Measured properties

compound & method & value [mol %] \\
\hline
Cs2AgBiBr6 (Fm-3m, powder): Miscibility limit of I on the Br sites of ball-milled Cs2AgBiBr6, as a share of all halide; above it non-perovskite phases segregate & experiment & 3 \\
Fe2As (P4/nmm, polycrystal): Solubility limit of Sb in tetragonal Fe2As at 750 degC, in equilibrium with bcc Fe and hexagonal Fe1+x(Sb,As), as Sb's share of all atoms in the Fe2As phase (about 9% of the As sites); a phase-equilibrium limit, not an enthalpy & experiment & 3.2 \\